How wide is the band gap in Cd0.9Zn0.1Te? It's around 1.57 eV. For Ag2Mo3Te3O16, the band gap is 2.85 eV. The band gap of HfGeTe4 (0.6 eV) is narrower than that of Mg3Pb3TeP2O14 (4.96 eV). Take the band gap of Hg3In2Te6 to be 0.72 eV. The band gap of SnTe is about 0.18 eV.